Tl₄Sn₅S₁₂
Bandgap: 1.51 eV

C₁₆H₂₂Cl₆F₂N₂Sn
Bandgap: 4.24 eV